Reported measurements

When Tl2TeO3 (Pban) is measured, the unit cell is a = 11.078 Å, b = 16.6 Å, c = 5.238 Å, 20.07 Å³ per atom.
Researchers measured PbVO3Cl (Pnma, powder, 295 K) and found that its unit cell is a = 10.03 Å, b = 5.273 Å, c = 7.173 Å.
When Sr0.8La0.2FeO2.994 (Pm-3m) is measured, the unit cell is a = 3.866 Å.
When CaAu5 (F-43m, powder) is measured, the unit cell is a = 7.747 Å.